Experiment gives Au2Pb (Fd-3m, a mean that includes the distorted phases below 97 K, from 9 to 300 K, by optical reflectivity, on a single crystal) a plasma energy of 3.9 eV.
Experiments find that Al (Fm-3m) has a plasma energy of 12 eV.
Experiment gives V2O3 (R-3c, in the basal plane, 200 K) a plasma energy of 1.3 eV.
Experiment gives PtTe2 (P-3m1, in the basal plane, 10 K) a plasma energy of 3.4 eV.